Band gap
- CsLaGeS4: 3.6 eV
- Ge5La: 0 eV